| Material | $E_g$ (eV) |
|---|---|
| BiOBr0.875I0.125 | 2.0 |
| zinc orthosilicate | 5.4 |
| Ba0.4Sr0.6Nb2O6 | 3.35 |
| Ti0.95Zr0.05O2 | 2.81 |
| CrFeO3 | 1.67 |
| cerium scandate (CeScO3) | 2.91 |
| tricalcium tungstate | 3.6 |
| lanthanum niobate (LaNbO4) | 4.35 |
| Mg0.27Zn0.73O | 3.92 |
| BiPO4 (P21/c) | 3.85 |